The band gap in CdSe amounts to 1.74 eV.

For Li2CdSiS4, $E_g$ = 3.76 eV.

Cs2CdSn3Se8 possesses a band gap of 2.16 eV.

Cd2P3Cl ($E_g$ = 1.87 eV) is a semiconductor.